Eg(NaHfCuSe3) = 1.3 eV. The valence and conduction bands of rhodium diselenide (RhSe2) are separated by 0.6 eV. Another example is InSbSe3, with a band gap of 1.1 eV. For LaFS0.51Se0.49, Eg = 2.35 eV.